| Crystal | Bandgap (eV) |
|---|---|
| Cu2CdGeS3.2Se0.8 | 1.88 |
| Li6PS5I | 3.91 |
| CoNi2S4 | 0 |
| barium titanium trisulfide | 0.3 |
| YTOS (Y2Ti2O5S2) | 1.9 |
| RbCuZrS3 | 1.44 |